Table 8. Band gap of some solids
Material	Eg (eV)
YAl₃(BO₃)₄	7.5
CdSiO₃	5.1
InGaZnO₄	3.5
SrNbO₂N	1.8